Measured properties

Measurements on HoScO3 (Pnma, extrapolated as a direct gap, at an unstated temperature, by spectroscopic ellipsometry, on a film) yield an optical gap of 5.95 eV.
By experiment, one obtains for NdZnAsO (P4/nmm, roughly, at an unstated temperature, by optical measurement) an optical gap of 1.9 eV.
By experiment, one obtains for Na2SrSnS4 (R3c, at an unstated temperature, from the absorption edge) an optical gap of 3.12 eV.
Measurements on LiCoPO4 (Pnma, powder, main absorption edge in diffuse reflectance) yield an optical gap of 4.6 eV.
Measurements on TaCu3Se4 (P-43m, at an unstated temperature, by optical absorption) yield an optical gap of 2.35 eV.
By experiment, one obtains for Ce4Se3O4 (Amm2, diffuse reflectance) an optical gap of 1.69 eV.
Measurements on Sn0.3Ge0.7O2 (P42/mnm, film) yield an optical gap of 4.09 eV.
Measurements on Cd0.59Zn0.41O (Fm-3m, film, square plot of absorption coefficient) yield an optical gap of 3.08 eV.
By experiment, one obtains for Li3PO4 (Pnma, optical absorption edge at K = 100 cm-1, 78 K) an optical gap of 8.37 eV.
By experiment, one obtains for CdO (Fm-3m, film, optical absorption) an optical gap of 2.63 eV.
Measurements on CaAl2S4 (Fddd, at 13 K, by optical absorption, on a single crystal) yield an optical gap of 4.83 eV.
By experiment, one obtains for Bi2Te3 (R-3m, infrared transmission and reflection) an optical gap of 0.2 eV.